[experimental] ErH3(CO2)3 (R3m, powder): unit cell = a = 10.358 Å, c = 3.932 Å
[experimental] CsGaTe2 (C2/c): unit cell = 38.40 Å³ per atom
[experimental] Sr3TaAs3O (Pnma, 293 K): unit cell = a = 6.398 Å, b = 10.685 Å, c = 12.966 Å, 27.70 Å³ per atom
[experimental] RbIn6Au4 (P-6m2, 293 K): unit cell = a = 8.079 Å, c = 4.486 Å, 23.05 Å³ per atom
[experimental] WO2.59F0.41 (Pm-3m): unit cell = a = 3.812 Å
[experimental] Sc(Al2Fe)4 (I4/mmm): unit cell = a = 8.602 Å, c = 4.998 Å
[experimental] CaMn2P2 (P-3m1, trigonal CaAl2Si2-type, 293 K): unit cell = a = 4.097 Å, c = 6.847 Å
[experimental] Ge3N4 (Fd-3m, powder): unit cell = a = 8.213 Å
[experimental] YIr2B2 (Fddd): unit cell = a = 5.751 Å, b = 9.247 Å, c = 10.832 Å
[experimental] TmFe4Si2 (P42/mnm, powder): unit cell = a = 7.123 Å
[experimental] C4H11P2O6N (P-1, 100 K): unit cell = 8.66 Å³ per atom
[experimental] Mg0.9575Cd0.0425O (Fm-3m): unit cell = a = 4.245 Å
[experimental] Ge0.98Zr0.005Te (R3m, doped, rhombohedral, hexagonal setting, 300 K): unit cell = a = 4.166 Å, c = 10.661 Å
[experimental] Bi2Te1.5Se1.5I0.006 (R-3m): unit cell = a = 4.259 Å, c = 29.748 Å
[experimental] Ca5Ni17Ge8 (Amm2): unit cell = a = 4.026 Å, b = 25.226 Å, c = 8.986 Å
[experimental] SrAgAs (P63/mmc): unit cell = c = 8.291 Å
[experimental] PrNiO3 (Pnma, ceramic, orthorhombic perovskite, Pbnm setting): unit cell = a = 5.415 Å, b = 5.375 Å, c = 7.619 Å
[experimental] VTe2 (P-3m1, film, 10 layers): unit cell = a = 3.67 Å
[experimental] Ba3TbRu2O9 (P63/mmc, 6-layer polytype, powder): unit cell = a = 5.837 Å, c = 14.426 Å
[experimental] Ag2In2GeS6 (Cc, 293 K): unit cell = b = 7.216 Å
[experimental] NaFe2Mo3O12 (P-1, 293 K): unit cell = 14.37 Å³ per atom
[experimental] C6H9O3N (P21/c, 293 K): unit cell = 9.75 Å³ per atom
[experimental] Ti2MnNiO6 (R-3): unit cell = a = 5.085 Å, c = 14.019 Å
[experimental] RbBe2F5 (P1): unit cell = 14.31 Å³ per atom
[experimental] BaY6Si3B6O24F2 (P3): unit cell = a = 10.67 Å, c = 4.68 Å, 10.99 Å³ per atom
[experimental] V3Ge (Pm-3n): unit cell = a = 4.768 Å, 13.55 Å³ per atom
[experimental] FePt3 (Fm-3m): unit cell = a = 3.88 Å
[experimental] Ba0.5Sr0.5SnF4 (P4/nmm, 100 K): unit cell = a = 4.249 Å, c = 11.382 Å
[experimental] Y2S3 (P21/m, 293 K): unit cell = 23.57 Å³ per atom
[experimental] MoH12C5S2Cl3O (Pnma, 100 K): unit cell = a = 12.261 Å, b = 12.771 Å, c = 7.609 Å, 12.41 Å³ per atom
[experimental] Ca0.94PdMg2.06 (Pnma): unit cell = a = 7.922 Å, b = 8.034 Å, c = 5.72 Å
[experimental] Sr2Cu3Br2O4 (I4/mmm): unit cell = a = 5.489 Å, c = 13.306 Å, 18.22 Å³ per atom